compound	value (measured) [mol% SiO2]
GeO2 (P42/mnm): Solubility limit of SiO2 in rutile-type GeO2 (argutite) at 1200 °C and 9 GPa, where it is greatest on that isotherm: the Ge-rich edge of the Ge1-xSixO2 miscibility gap (x = 0.252). The solubility rises with pressure up to 9 GPa and falls above it. A phase-equilibrium limit, not a mixing enthalpy	25.2